[experimental] Pb0.67La0.22TiO3 (P4mm, UV-vis): band gap = 3.26 eV